Laboratory data

## CoSi (P213): EXAFS Debye-Waller factor (mean-square spread of the distance, thermal plus static) of the first-shell Co-Si pair at room temperature with 15% of the Si in CoSi replaced by Ge; absolute value, +/-0.3, up from 5.9 in pure CoSi
Measured results
value: 7.2 1e-3 A^2